Values from experiment

## Ta1.6Zr0.4C0.963 (P-3m1)
Measured results
unit cell: a = 3.118 Å

## CuGaSe2 (I-42d, 298 K)
Measured results
unit cell: a = 5.596 Å, c = 11.004 Å